Bandgap
- BaPd(IO3)4: 1.97 eV
- BaAu2S2: 2.49 eV